Table 5. Bandgap of some solids
Material	E_g (eV)
Zn3P2	1.5
Zn2SiO4	5.4
Zn(IO3)2	3.9
K2Zn3S4	3.7